Some typical values of the band gap are 2.08 eV for MnAs3H4S6N and 1.19 eV for Li3CaMnN3.